CsF
Band gap: 9.9 eV

CsPbCO₃F
Band gap: 4.15 eV

CsPbPSe₄
Band gap: 2.08 eV

CsCuTeS₃
Band gap: 2.15 eV

CsGaSe₃
Band gap: 2.17 eV

Cs3Bi1.6Sb0.4Br9
Band gap: 2.52 eV

CsHgSbSe₃
Band gap: 1.65 eV

CsI₃
Band gap: 1.79 eV

Cs₂AgF₄
Band gap: 2.2 eV

CsPb₂Br₅
Band gap: 3.4 eV